Reported measurements

By experiment, one obtains for Y2SiO5 (C2/c) a unit cell of a = 14.41 Å, b = 6.73 Å, c = 10.42 Å. By experiment, one obtains for C5H3OS (P21/c, 173 K) a unit cell of 11.8 Å³ per atom. By experiment, one obtains for CaMnSi (P4/nmm, powder) a unit cell of a = 4.17 Å, c = 7.12 Å. Measurements on U2BiN2 (I4/mmm) yield a unit cell of a = 3.93 Å, c = 12.55 Å, 19.4 Å³ per atom. By experiment, one obtains for Cu4NiGe2S7 (C2) a unit cell of a = 11.7 Å, b = 5.33 Å, c = 8.31 Å. Measurements on GdN (Fm-3m, film, 79.4 nm) yield a unit cell of a = 4.98 Å. By experiment, one obtains for Ce3Ga4Cl (I4/mcm, 293 K) a unit cell of a = 8.11 Å, c = 11.23 Å, 23.1 Å³ per atom. Measurements on PbSn0.55Ti0.45O3 (P4mm) yield a unit cell of a = 4.01 Å, c = 4.05 Å. By experiment, one obtains for KH5RuC6NCl3O5 (P-1, 200 K) a unit cell of 14.5 Å³ per atom. By experiment, one obtains for MgGeF6 (R-3, powder) a unit cell of a = 5.12 Å, c = 13.09 Å. Measurements on NaMgF3 (Pnma, 275 K) yield a unit cell of a = 5.49 Å, b = 7.66 Å, c = 5.36 Å, 11.3 Å³ per atom. By experiment, one obtains for C10H8Cl4N2Pt (P-1, 150 K) a unit cell of 12.8 Å³ per atom. Measurements on Cs3CoBr5 (I4/mcm) yield a unit cell of a = 9.46 Å, c = 15.04 Å, 37.4 Å³ per atom. Measurements on CdH2C2BrN3 (P21/c, 90 K) yield a unit cell of 14.9 Å³ per atom. By experiment, one obtains for Cs2Hg3Sn2S8 (P-1) a unit cell of a = 6.8 Å. By experiment, one obtains for K2HgC4N4 (Fd-3m) a unit cell of a = 12.76 Å, 23.6 Å³ per atom. Measurements on B10H14C5 (P21/c, 296 K) yield a unit cell of 9.8 Å³ per atom. Measurements on CsUCuSe3 (Cmcm, 153 K) yield a unit cell of c = 10.72 Å. By experiment, one obtains for Ga4Bi2O9 (Pnma, 293 K) a unit cell of a = 8.15 Å, b = 11.49 Å, c = 6.97 Å, 10.9 Å³ per atom. By experiment, one obtains for BaSc0.8Mo0.2O2.8 (Pm-3m, cubic perovskite, 30 K) a unit cell of a = 4.14 Å. By experiment, one obtains for SrLiBO3 (P21/c) a unit cell of 11.6 Å³ per atom. By experiment, one obtains for Sr2IrO4 (I41/acd, powder, tetragonal layered perovskite, 298 K) a unit cell of c = 25.74 Å. Measurements on V6PbO11 (P63/mmc) yield a unit cell of a = 5.79 Å, c = 13.23 Å, 10.7 Å³ per atom. Measurements on Cs4UGe8O20 (P21/c, 296 K) yield a unit cell of 17.1 Å³ per atom.